Table 3. Band gap of some solids
Material	$E_g$ (eV)
Ce2Te3	1.2
Ba2YInTe5	1.36
FeTe2	0.92
K2TeI6	1.38